What is the band gap of EuPdIn? It has none, as it is a metal. The band gap of CeNiIn₄ is 0 eV, as it is metallic. AgIn₅S₈ has a 1.8 eV band gap. Pt₃In₂ has no band gap: it is a metal.